Reported measurements

composition & method & Néel temperature [K] \\
\hline
Er2Si2O7 (P21/c, by magnetic susceptibility, on a single crystal) & experiment & 1.85 \\
ErTiSi (P4/nmm, of the Er moments, for Er) & experiment & 50 \\
UGa3 (Pm-3m, from the electrical resistivity, on a single crystal) & experiment & 67 \\
Sr2YOsO6 (P21/c) & experiment & 53 \\
EuCuSb (P63/mmc, of the Eu moments, from magnetic susceptibility and resistivity, on a single crystal, for Eu) & experiment & 8.5 \\
F4K2Mn (I4/mmm) & experiment & 42 \\
Mn3GaN (Pm-3m, roughly, on a polycrystal) & experiment & 290 \\
Cu3H2C2O8 (P21/c, by ultrasonic measurements, on a single crystal) & experiment & 1.88 \\